Measured properties

formula & method & band gap [eV] \\
\hline
(Al0.48Ga0.52)2O3 (C2/m, beta, monoclinic, XPS energy-loss onset) & experiment & 5.8 \\
FeGa2.634Al0.366 (P42/mnm, Arrhenius fit of intrinsic resistance) & experiment & 0.4 \\